ScV0.6P0.4O4 has a 3.2 eV band gap. Sc6NiTe2 is a metal ($E_g$ = 0 eV).